The forbidden gap of HfS1.36Se0.64 (1.66 eV) is narrower than that of Cs₂MgSn₃Se₈ (1.92 eV).